Another example is Mg₂YVO₆, with a forbidden gap of 2.9 eV.

CsMgCl₃ exhibits a forbidden gap of around 8.5 eV.

The forbidden gap of MgY₂S₄ is approximately 2.38 eV.

The forbidden gap of Zn0.4Mg0.6WO4 is around 4.76 eV.

The forbidden gap in Na₄MgGe₂Se₆ amounts to 2.53 eV.

Mg₂NiH₄ is known to have a forbidden gap of around 1.68 eV.